Consider Ga4Pb4GeS12, which has a band gap of approximately 2.35 eV.

Na8Pb2(Ge2S6)2 is a semiconductor with a band gap of 2.43 eV.

Lead(II,IV) oxide's band gap is approximately 2.14 eV.

Consider Pb3Nb4O13, which has a band gap of around 2.95 eV.

For Pb0.9Cd0.1I2, Eg = 2.4 eV.

Pb2.8SBr1.8I1.9 has a band gap of 2.29 eV.

Another example is Pb3Nb2O8, with a band gap of 2.72 eV.

CsPbBr1.2Cl1.8's band gap is around 2.65 eV.

Lead selenite possesses a band gap of around 3.17 eV.

What is the band gap of Pb0.97Sn0.03Se? It is about 0.24 eV.